CsAl0.33W1.67O6 is a wide-gap material. Its energy gap is 3.5 eV.

LiMn2O4 possesses an energy gap of around 1.2 eV.

YTiO3 is a semiconductor. Its energy gap is about 1.0 eV.

Pb5(VO4)3Cl is a semiconductor whose energy gap is approximately 2.99 eV.

Going from Bi2O3 (α) to Rb2LiVO4, the energy gap rises from 2.85 eV to 3.8 eV.